RuBe₂ is a metal ($E_g$ = 0 eV). Beryllium (Be) is metallic, so its forbidden gap is 0 eV. Nb₃Be₂ is a metal ($E_g$ = 0 eV). Consider beryllium selenide, which has a forbidden gap of 4.2 eV. RbBe₂BO₃F₂ has a 8.18 eV forbidden gap. Nb₂Be₁₇ is a metal, with no forbidden gap. The forbidden gap of Be₂₂W is 0 eV, as it is metallic. With a forbidden gap of around 3.64 eV, Zn0.59Be0.41Se is a wide-gap material. MoBe₁₂ is a metal ($E_g$ = 0 eV). Be0.6Zn0.4O is known to have a forbidden gap of approximately 5.01 eV.